compound, source, static permittivity
Ta1.5Ni0.75Sn0.75O6 (P42/mnm), experimental, 21
"Ba5Si8O21 (C2/c, polycrystal, 92.6% dense)", experimental, 7.3
"Ca4GdB3O10 (Cm, along a)", experimental, 9.4
"BN (P63/mmc, film, hexagonal (h-BN), along c)", experimental, 3.8
"Ba3Ta2NiO9 (P-3m1, polycrystal)", experimental, 23
HgTe (F-43m), experimental, 20
"Na2CaV4O12 (P4/nbm, powder)", experimental, 7.7
"LaNbO4 (C2/c, powder)", experimental, 19
Ba2YbNbCe0.018O6.036 (Fm-3m), experimental, 36
"Fe2SiO4 (Pnma, along a)", experimental, 8.9
"P (Cmce, along c)", experimental, 16
"BaSn(GeO3)3 (P-6c2, powder)", experimental, 8.5
"LiIO3 (P63, in the basal plane)", experimental, 8.2
MgO (Fm-3m), experimental, 9.9
"TiO2 (P42/mnm, along c, 1.6 K)", experimental, 257
"TiO2 (I41/amd, along c)", experimental, 23
"La1.1Y0.9O3 (Ia-3, film, 7.5 nm)", experimental, 20
"PbCO3 (Pnma, powder)", experimental, 23
"Mg4Ta2O9 (P-3c1, powder)", experimental, 12
"MoPbO4 (I41/a, in the basal plane, 297.5 K)", experimental, 34
"C2H9N4O4P (Cc, middle principal value, 293 K)", experimental, 5.3
TlCl (Pm-3m), experimental, 32
"MgF2 (P42/mnm, powder, 300 K)", experimental, 5.3
"GaP (F-43m, zinc blende, 300 K)", experimental, 11
"PbTi0.525Hf0.475O3 (P4mm, 92% dense, 298 K)", experimental, 764
"InAs (F-43m, 4 K)", experimental, 15
"NaNO2 (Imm2, along c)", experimental, 5.5
"BaCO3 (Pnma, powder)", experimental, 7
"YMnO3 (Pnma, film, 150 nm, along b)", experimental, 20
"SmScO3 (Pnma, orthorhombic perovskite, along a, 300 K)", experimental, 20
Na1.2Ag0.8MoO4 (Fd-3m), experimental, 8.1
CaCo0.92Al0.16Si1.92O6 (C2/c), experimental, 8.5